Q: What unit cell has been measured for K2TaF7 (P21/c)?
A: 15.8 Å³ per atom.

Q: What unit cell has been measured for K3SmGa3B12S12I (P6322, 293 K)?
A: a = 12.92 Å, c = 9.32 Å, 21.1 Å³ per atom.

Q: What unit cell has been measured for Zr6CCl14 (Cmce)?
A: a = 14.09 Å, b = 12.6 Å, c = 11.51 Å, 24.3 Å³ per atom.

Q: What unit cell has been measured for LiTi2O4 (Fd-3m)?
A: a = 8.39 Å, 10.6 Å³ per atom.

Q: What unit cell has been measured for K2NaGaF6 (Fm-3m, powder, 295 K)?
A: a = 8.25 Å.

Q: What unit cell has been measured for AgAlS2 (I-42d)?
A: a = 5.69 Å, c = 10.24 Å.

Task: give the experimental result for SrSn0.65Fe0.35O3 (Pnma).
Answer: unit cell a = 5.67 Å, b = 8.01 Å, c = 5.67 Å

Task: give the experimental result for Co2MnGe (Fm-3m, L2_1 full Heusler).
Answer: unit cell a = 5.74 Å

Q: What unit cell has been measured for CsHoZnTe3 (Cmcm, 153 K)?
A: a = 4.38 Å, b = 16.72 Å, c = 11.58 Å, 35.3 Å³ per atom.

Q: What unit cell has been measured for Zn0.37Mg0.63Se (P63mc)?
A: c = 6.69 Å.

Q: What unit cell has been measured for SmHgPd (P-62m)?
A: a = 7.67 Å, c = 3.84 Å, 21.7 Å³ per atom.

Q: What unit cell has been measured for Mg0.8378Li0.1622 (P63/mmc)?
A: a = 3.19 Å, c = 5.13 Å.

Task: give the experimental result for HfRh3 (Pm-3m).
Answer: unit cell a = 3.91 Å

Task: give the experimental result for Cs6Dy21S34Cl (C2/m, 293 K).
Answer: unit cell 27.5 Å³ per atom

Task: give the experimental result for SrB6 (Pm-3m).
Answer: unit cell a = 4.2 Å

Q: What unit cell has been measured for Ag0.8Pd0.2 (Fm-3m, face-centered cubic solid solution)?
A: a = 4.04 Å.

Q: What unit cell has been measured for ZnS (F-43m, ceramic, sphalerite (zinc blende))?
A: a = 5.41 Å.

Task: give the experimental result for RuS1.90 (Pa-3).
Answer: unit cell a = 5.63 Å

Q: What unit cell has been measured for C13H13N5O3 (Pbcm, 150 K)?
A: a = 7.92 Å, b = 13.03 Å, c = 13.5 Å.

Task: give the experimental result for U3O8 (Cmcm).
Answer: unit cell a = 7.07 Å, b = 11.45 Å, c = 8.3 Å, 15.3 Å³ per atom

Task: give the experimental result for MnH6C4O6 (P212121, 173 K).
Answer: unit cell a = 7.99 Å, b = 9 Å, c = 9.03 Å, 9.5 Å³ per atom

Task: give the experimental result for LaPt5 (P6/mmm, polycrystal).
Answer: unit cell a = 5.39 Å, c = 4.38 Å

Task: give the experimental result for Y2Sn5Rh3 (Cmc21).
Answer: unit cell a = 4.39 Å, b = 26.21 Å, c = 7.16 Å, 20.6 Å³ per atom

Q: What unit cell has been measured for Zn0.45Fe2.55O4 (Fd-3m)?
A: a = 8.41 Å.

Task: give the experimental result for Re3Rh (P63/mmc).
Answer: unit cell a = 2.75 Å, c = 4.39 Å

Q: What unit cell has been measured for TeH14C4S2N2Cl2 (P-1, 183 K)?
A: 12.3 Å³ per atom.

Q: What unit cell has been measured for C10H16N2O8Pd (P1, 200 K)?
A: 8.6 Å³ per atom.

Q: What unit cell has been measured for C9H5Br2INO2 (P-1, 293 K)?
A: 14.8 Å³ per atom.

Q: What unit cell has been measured for Cu2C6N5H4Cl (Cc, 298 K)?
A: 11.3 Å³ per atom.

Q: What unit cell has been measured for Na2B4H20O17 (C2/c, 145 K)?
A: 8.6 Å³ per atom.

Q: What unit cell has been measured for Ca0.98Fe4Sb12.08 (Im-3)?
A: a = 9.16 Å.

Q: What unit cell has been measured for Cu3.04Sb0.96 (Pmmn)?
A: c = 4.77 Å.